Band gap
- Ge2Y: 0 eV
- GeS0.39Se0.61: 1.33 eV
- Cu0.675Ga0.62Ge0.365S2: 2.24 eV
- Ba1.8H2.6I: 3.1 eV
- H2O: 7.4 eV
- C4H8N2O3: 4.95 eV